| Crystal | $E_g$ (eV) |
|---|---|
| LuCoC₂ | 0 |
| Pd0.5Co0.5 | 0 |
| CoAs₂ | 0.35 |
| CoGe₂ | 0 |
| CuCo₂S₄ | 0 |
| CuCo₂O₄ | 1.38 |